Fe3Ge (Fm-3m): Lowest fraction of Fe replaced by Ni at which (Fe1-xNix)3Ge is found in the bcc-based cubic phase by X-rays; that phase spans x = 0.15 to 0.5, with the hexagonal phase at x up to 0.05 and the fcc-based phase from x = 0.6 by measurement -> value 0.15 Ni fraction x in (Fe1-xNix)3Ge